Some typical values of the gap are 1.87 eV for NaAsSe2, 1.27 eV for Na3In2P3, 0 eV for Hg2Na, 3.25 eV for Na4SnS4, 3.9 eV for NaInO2 and 3.1 eV for Na2ZnSnS4.